Some typical values of the band gap are 2.5 eV for GaS, 1.2 eV for RhAsS, 2.1 eV for KGaSnS4, 4.48 eV for Lu2SO2, 2.53 eV for GdSF and 1.61 eV for Cu2CdGeS1.6Se2.4.